| Material | Gap (eV) |
|---|---|
| CsCdSmSe3 | 2.47 |
| RbSmGeSe4 | 2.2 |
| Sm4Se3O4 | 1.9 |
| Sm2Ti2S2O5 | 2.0 |